Bandgap
- BaTiSe₃: 0.2 eV
- Zn0.83Cd0.17Se: 2.49 eV
- RuSe₂: 0.9 eV
- Li0.5Ag0.5GaSe2: 2.2 eV
- MgGa₂Se₄ (I-4): 2.96 eV
- GeS0.63Se0.37: 1.42 eV